| Compound | Band gap (eV) |
|---|---|
| La₃Ge₂S₈I | 3.1 |
| Hg₃Te₂I₂ | 1.93 |
| C₂₂H₁₈NPCuI | 2.3 |
| Ba1.764H2.529I | 3.1 |
| antimony triiodide (SbI₃) | 2.3 |
| BaBrI | 5.58 |
| Hg₃S₂I₂ | 2.25 |
| copper(I) iodide | 3.0 |
| Cu₇GeSe₅I | 1.37 |
| strontium bromide iodide (SrIBr) | 5.7 |